The bandgap is 3.8 eV for La2Ti2O7, 0 eV for CoLa3, 1.1 eV for LaVO3, 1.26 eV for La3LuSe6, 0 eV for Ir2La and 6.0 eV for LaScO3.